Measured properties

- Al (Fm-3m, 273 K): Fractional decrease of the electrical resistivity of aluminium per atmosphere of hydrostatic pressure, -(1/rho)(d rho/dp) at 0 degC in the low-pressure linear range, corrected for the change in the wire's dimensions (positive means the resistivity falls under compression): value (experimental) 4.3 1e-6 1/atm